SrCo₂Al₉ is a metal, with no band gap.

The accepted value for the band gap of Sr₂CoGe₂S₆O is 2.77 eV.